Li0.2Zn0.8Ge1.2Ga0.8N3
Band gap: 3.16 eV

HgEuGeSe₄
Band gap: 1.97 eV